Another example is CdIn2S4, with a band gap of around 2.28 eV. Consider AgSbS2, which has a band gap of 1.72 eV. Cu2SrGeS4 (Eg = 2.8 eV) is a semiconductor. How wide is the band gap in MnS2? It's about 2.0 eV.